It takes approximately 2.7 eV to lift an electron across the bandgap of Na6Pb3(PS4)4.

Na2MgPb is a metal, with no bandgap.